The accepted value for the gap of LiIn(IO₃)₄ is 4.27 eV.

It takes 4.42 eV to lift an electron across the gap of Zn₄B₆O₁₂Se.

Bismuth dioxide and barium dititanate (BaTi₂O₅) have gaps of 2.0 and 3.4 eV, respectively.

Distrontium divanadate (Sr₂V₂O₇) and Cs₂Nb₄O₁₁ have gaps of 2.97 and 3.7 eV, respectively.

AgNb0.35Ta0.65O3 is a semiconductor whose gap is 3.0 eV.

Potassium bismuthate is a semiconductor. Its gap is 2.04 eV.

For Sr₂MnGe₂O₇, $E_g$ = 3.5 eV.

The gap of nickel(II) chromite (NiCr₂O₄) is approximately 1.8 eV.